Values from experiment

[lab-measured] C18H18Cl2N2O2 (P-1, 295 K): unit cell = a = 4.488 Å, b = 8.785 Å, c = 11.987 Å
[lab-measured] CsNbAsClO5 (P2/c): unit cell = b = 7.879 Å
[lab-measured] CuC3N7H4 (P-1, 173 K): unit cell = 11.46 Å³ per atom
[lab-measured] U2Ni2In (P4/mbm): unit cell = c = 3.572 Å